SrCd2P2 is a semiconductor whose band gap is 1.29 eV.

The band gap is 3.65 eV in BaSn(PO4)2, against 1.3 eV in SrP2.

Going from cadmium germanium diphosphide (CdGeP2) to thallium tetrathiophosphate, the band gap rises from 1.8 eV to 2.2 eV.

Trinickel phosphide (Ni3P) is a metal, with no band gap.